Laboratory data

compound & method & value [%] \\
\hline
CuBr2 (C2/m, powder, 295 K): Contraction of the c axis (C2/m, the layer stacking axis) under hydrostatic pressure, from ambient pressure to 10.2 GPa at room temperature (positive means shorter) & experiment & 11.5 \\
Cs(MnP)2 (I4/mmm, powder): Relative change of the cell volume of CsMn2P2 on cooling from 17 K to 10 K, through the 17 K and 11 K transitions at which its C-type antiferromagnetic order becomes static (positive means expansion; neutrons see the same C-type order above and below) & experiment & 0.1 \\
SiB3 (Imma, 100 K): Change in the site-averaged Si1-Si1 bond across the Si4 rhombus (2.3952 to 2.4181 Å) when Ge replaces 19.4% of the Si atoms (not B) in β-SiB3; positive is longer & experiment & 0.96 \\
Te2Mo (P21/m): Approximate decrease in the unit-cell volume of monoclinic 1T'-MoTe2 from ambient pressure to 8.4 GPa (positive = contraction) & experiment & 12 \\
CrSBr (Pmmn, 5 K): Relative increase of the antiferromagnetic interlayer exchange constant (5.3 micro-eV at ambient pressure, S = 3/2) between ambient pressure and 6 GPa hydrostatic pressure, extracted from the measured saturation fields along a, b and c at 5 K & experiment & 1700 \\
SrSi2 (P4332, powder): Relative increase of the cubic lattice constant of SrSi2 at room temperature on doping with 1 at.% Ga (of all atoms, on Si sites), against the undoped crystal; positive means expansion & experiment & 0.04 \\
Li3P (P63/mmc, powder): Decrease in volume per formula unit at the pressure-induced hexagonal (P63/mmc) to cubic (Fm-3m) transition of Li3P at 6 GPa (positive means the cubic phase is smaller) & experiment & 9 \\
Al2O3 (R-3c, surface, (0001) face, corundum (alpha), 300 K): inward contraction of first interlayer spacing (top Al to first O layer) relative to bulk, single-Al-layer termination; printed as positive inward value & experiment & 51 \\
NaBH4 (P42/nmc, powder, 186 K): Abrupt volume drop of NaBH4 on going from the disordered cubic phase (Fm-3m, also described as disordered F-43m) to the ordered tetragonal phase near 186 K at ambient pressure (positive means the tetragonal phase is smaller) & experiment & 0.4 \\
CrPS4 (C2/m, powder, 37 K): Approximate relative size of the anomaly (an upturn) in the Cr-Cr distance d1 (the J1 bond of the chains along b) at the 37 K transition between A-type antiferromagnet and paramagnet; given as a magnitude, opposite in sense to that of the chain's other Cr-Cr distance & experiment & 0.15 \\
Pd (Fm-3m, (111) face): Change of the spacing between the first and second atomic layers of Pd(111), relative to the bulk spacing, by LEED (positive is expansion; uncertainty ±1.3 percentage points) & experiment & 1.3 \\
CuPd (Pm-3m, powder): Approximate increase (positive = expansion) of the cubic lattice parameter of Cu-rich CsCl-type PdCu as Au rises from 0 to 10 at.%, with Au replacing Cu at a fixed Pd content near 40 at.% (Pd39Cu61 to Pd39Cu51Au10) & experiment & 1.2 \\
C (Fd-3m): Decrease of the elastic constant C44 of diamond doped with 2000-3000 ppm boron, relative to natural diamond; positive means softer & experiment & 3.3 \\
ZnO (Fm-3m, powder): Volume decrease of ZnO on going from wurtzite (B4) to rocksalt (B1), as a percentage of the wurtzite volume, from the ambient-pressure densities of the two phases (positive means rocksalt is denser) & experiment & 18 \\
MnAlGe (P4/nmm): Relative change in lattice constant c of MnAlGe when Fe replaces 20% of the Mn (not the Al), giving (Mn0.8Fe0.2)AlGe; negative means c contracts & experiment & -1.3 \\
Cs(MnP)2 (I4/mmm, powder): Relative change of lattice constant c of CsMn2P2 on cooling from 17 K to 10 K, through the 17 K and 11 K transitions at which its C-type antiferromagnetic order becomes static (positive means expansion; neutrons see the same C-type order above and below) & experiment & 0.07 \\